Bandgap
- BaFe2As2: 0 eV
- Li2BaSiSe4: 2.47 eV
- Li2BaGeS4: 3.66 eV
- BaGa2GeS6: 3.26 eV
- BaV2SeO8: 2.13 eV
- BaPb0.75Bi0.25O3: 0 eV